| Material | Band gap (eV) |
|---|---|
| CsSnCl0.3Br2.7 | 1.87 |
| Rb2CuCl2Br2 | 1.88 |
| RbPb2Cl2Br3 | 3.62 |
| Bi2O2NCN | 1.8 |
| C22H14 (P-1) | 1.78 |
| VC0.5 | 0 |
| C (diamond) | 5.47 |
| Y2FeC4 | 0 |
| Cu(NCS)2 | 1.3 |
| tungsten monocarbide | 0 |